Hf3SeS5
Energy gap: 1.73 eV

Pb2.8SBr1.8I1.9
Energy gap: 2.29 eV

Na6CdS4
Energy gap: 2.92 eV

Sn3Se5S
Energy gap: 1.41 eV